Values from experiment

NaY0.853Er0.147W2O8 (I-4, 295 K) | measured | unit cell a = 5.19 Å, c = 11.26 Å
H14PbC4N2Cl4F2 (Pnma, 173 K) | measured | unit cell a = 7.71 Å, b = 18.46 Å, c = 8.75 Å, 11.5 Å³ per atom
YbPt3 (Pm-3m) | measured | unit cell a = 4.05 Å, 16.7 Å³ per atom
Fe2.865Mn0.110O4 (Fd-3m) | measured | unit cell a = 8.41 Å
CeNiSb3 (Pbcm, alpha, orthorhombic) | measured | unit cell a = 12.63 Å, b = 6.2 Å, c = 18.37 Å
BH4C6IClO2F (P-1, 123 K) | measured | unit cell 13.2 Å³ per atom
PrH3CSO7 (P41, 296 K) | measured | unit cell a = 6.99 Å, c = 11.74 Å, 11.0 Å³ per atom
Mn3O4 (I41/amd) | measured | unit cell a = 5.76 Å, c = 9.42 Å, 11.2 Å³ per atom
Nb2F5 (Im-3m) | measured | unit cell a = 8.19 Å, 13.1 Å³ per atom
MoSe2 (P63/mmc, powder) | measured | unit cell a = 3.29 Å, c = 12.94 Å
PuH12Br3O6 (P2/c, 141 K) | measured | unit cell 12.7 Å³ per atom
Ti0.91Hf0.09Ni1.04Sn (F-43m, half-Heusler cubic) | measured | unit cell a = 5.95 Å
LaNi5 (P6/mmm, powder, 295 K) | measured | unit cell c = 3.98 Å
EuPtIn (Pnma) | measured | unit cell a = 7.47 Å, b = 4.47 Å, c = 8.43 Å
Sr3B6Rh8 (Fmmm) | measured | unit cell a = 5.57 Å, b = 9.92 Å, c = 17.12 Å, 13.9 Å³ per atom
BaCdGaF7 (C2/c, 293 K) | measured | unit cell 13.9 Å³ per atom